| Material | Bandgap (eV) |
|---|---|
| SiP | 1.71 |
| Pb2P2S6 | 2.57 |
| Cs3AuP2Se8 | 2.24 |
| SrZn2P2 | 1.7 |